Table 4. Band gap of some solids
Material	E_g (eV)
BaNb2P2O11	3.55
cadmium diphosphide (CdP2)	2.02
K4GeP4S12	3.0
GaP0.8As0.2	2.2
BaTi(PO4)2	3.8
SrFe2P2	0
Cs5P5Se12	2.17
BiPO4 (P21/c)	3.85
cobalt diphosphide	0.34
KPAuSe3	1.93